Band gap
- NaAsS2: 2.23 eV
- Rh17S15: 0 eV